formula	unit cell (lab-measured)
Ag3Sb (Pmm2)	a = 2.979 Å, b = 4.813 Å, c = 5.215 Å, 18.69 Å³ per atom
Sr2CuF6 (P-4b2)	a = 5.71 Å, c = 16.458 Å, 14.91 Å³ per atom
Na3HoSi2O7 (P63/m, 294 K)	a = 9.423 Å, c = 13.788 Å, 13.59 Å³ per atom
BaZnSbF (P4/nmm, 293 K)	a = 4.438 Å, c = 9.779 Å, 24.08 Å³ per atom
C11H8NO4 (P-1, 293 K)	9.88 Å³ per atom
NdCu0.53In1.47 (P63/mmc)	a = 4.775 Å, c = 7.564 Å
Se (P21/c, 150 K)	a = 9.041 Å, b = 8.969 Å, c = 14.517 Å
Li0.6CoO2 (R-3m)	a = 2.811 Å, c = 14.35 Å